For YRu₄P₁₂, the band gap is zero. Rh₃Y is metallic, so its band gap is 0 eV. For yttrium (Y), the band gap is zero. The band gap of Bi1.5Sb0.5YO4Cl is around 2.1 eV. For YFe₂SiC, the band gap is zero. Eg(Cs₂NaYI₆) = 3.65 eV.